The bandgap of InAs0.81P0.19 is about 0.56 eV.

Rb₂CdP₂Se₆ has a 2.58 eV bandgap.